It takes approximately 2.59 eV to lift an electron across the band gap of Ca5Mg4(VO4)6. The band gap of vanadyl molybdate (VMoO5) is 1.6 eV. Tetravanadium heptoxide (V4O7) has a 0.15 eV band gap. V2GeC has a band gap of 0 eV. It is a metal.